Table 4. Band-gap energy of some solids
Material	E_g (eV)
CsPbBr1.5Cl1.5	2.72
Pb2V3Se5O18	3.14
Pb3.0SBr2.6I1.5	2.33
Na8Pb2(Ge2S6)2	2.43
CuPbAsS3	1.33
PbSeO4	4.3